BaScCuS₃ possesses a band gap of 2.06 eV.

For Ba3Sc0.5In1.5O5Cu2S2, the band gap is 2.09 eV.

ScV0.4P0.6O4 is known to have a band gap of 3.61 eV.

The band gap of Co₂Sc is 0 eV, as it is metallic.

Ag₃SbS₃ is a semiconductor. Its band gap is about 1.8 eV.

Cs3Sb0.26Bi1.74Cl9 is a semiconductor. Its band gap is 2.95 eV.

Ti₃Sb is a metallic conductor, and has no band gap.

CrSbS₃ is known to have a band gap of 0.9 eV.

Cs3Sb1.86Bi0.14Cl9 is known to have a band gap of about 2.88 eV.

The accepted value for the band gap of Bi(SbTe₂)₃ is 0.17 eV.